The conduction band of indium monotelluride lies around 0.22 eV above its valence band.

It takes 3.23 eV to lift an electron across the band gap of Zn₂InGaO₅.

Indium mononitride is characterized by a band gap of about 0.7 eV.

Cu0.2Ag0.8InTe2 has a band gap of around 0.93 eV.